Cu1.85Zn0.66Cd0.44SnS4.1 possesses a forbidden gap of 1.41 eV. LiGaS2 is known to have a forbidden gap of about 4.15 eV. EuCu2SiS4 is a semiconductor whose forbidden gap is 2.36 eV. Pb5S2I6 is known to have a forbidden gap of around 1.8 eV. PrSF is a semiconductor whose forbidden gap is about 2.6 eV. Consider Cr2S3, which has a forbidden gap of approximately 0.9 eV. For AgSbS2, $E_g$ = 1.72 eV. AgYSiS4 is a wide-gap material. Its forbidden gap is 3.18 eV. CrPS4 (C2) is a semiconductor. Its forbidden gap is 2.0 eV. How wide is the forbidden gap in MgDy2S4? It's around 2.38 eV.